Gap
- CsAl0.33W1.67O6: 3.5 eV
- potassium vanadium trioxide: 3.1 eV
- LaOBiS2: 1.0 eV
- lithium iodate: 4.37 eV
- yttrium vanadate: 3.7 eV
- silver chromate (Ag2CrO4): 1.8 eV